Reported measurements

Measurements on GeRhTm (Pnma, up to 300 K, from a Curie–Weiss fit, on a polycrystal) yield an effective paramagnetic moment of 7.6 μB.
By experiment, one obtains for Pr2Pt3Si5 (Ibam, fitted above 100 K, from the magnetic susceptibility, on a polycrystal) an effective paramagnetic moment of 3.39 μB.
Measurements on Al2Pr5Ru3 (I213, fitted from 100 to 300 K, from a modified Curie–Weiss fit, on a polycrystal) yield an effective paramagnetic moment of 3.5 μB.
Measurements on Ce2Ge5Ir3 (Ibam, fitted above 100 K, from a Curie–Weiss fit, on a polycrystal) yield an effective paramagnetic moment of 2.6 μB.
Measurements on EuZnGe (P63/mmc, along c, from the inverse magnetic susceptibility, on a single crystal) yield an effective paramagnetic moment of 7.89 μB.
Measurements on Ho2Pd2Pb (P4/mbm, fitted above 10 K, from a Curie–Weiss fit, on a polycrystal) yield an effective paramagnetic moment of 10.62 μB.
Measurements on GeRuTm (Pnma, up to 300 K, from the magnetic susceptibility, on a polycrystal) yield an effective paramagnetic moment of 7.52 μB.
By experiment, one obtains for NdSbTe (P4/nmm, along c, fitted above 50 K, from a Curie–Weiss fit, on a single crystal) an effective paramagnetic moment of 3.57 μB.
By experiment, one obtains for ErRh2Si2 (I4/mmm, fitted above 12.8 K, from the magnetic susceptibility, on a polycrystal) an effective paramagnetic moment of 9.45 μB.
Measurements on Gd2CoGa8 (P4/mmm, in the basal plane, with the field along a, from the magnetic susceptibility, on a single crystal) yield an effective paramagnetic moment of 7.94 μB.
By experiment, one obtains for CeIrAl4Si2 (P4/mmm, a mean over directions, fitted from 200 to 300 K, from the magnetic susceptibility, on a single crystal) an effective paramagnetic moment of 2.72 μB.
Measurements on CeIrSi3 (I4mm) yield an effective paramagnetic moment of 2.48 μB.
By experiment, one obtains for DyTaO4 (P2/c, fitted from 50 to 300 K, by a Curie–Weiss fit, on a polycrystal) an effective paramagnetic moment of 10.64 μB.
By experiment, one obtains for YbPdAs (P-62m, fitted from 20 to 300 K, from the magnetic susceptibility, on a polycrystal) an effective paramagnetic moment of 4.3 μB.